Experiments find that ThN (Fm-3m, 300 K) has a heat capacity of 45.1 J/(mol K).